Consider NaGe₃P₃, which has a band gap of 2.06 eV.

What is the band gap of Ca₂P₂O₇? It is approximately 8.3 eV.